Experimental results

formula & method & value [uOhm cm] \\
\hline
Nb3Sn (Pm-3n, film): Residual resistivity of a Nb3Sn film containing 1.5 at% Ga (replacing Sn), raised from 10 uOhm cm in the Ga-free film of the same study & experiment & 34 \\
PbAu2 (Fd-3m, 295 K): Room-temperature resistivity of cubic Au2Pb along [100] under 1.83 GPa of hydrostatic compression (not biaxial strain), down from 35.9 uOhm cm at zero pressure & experiment & 33 \\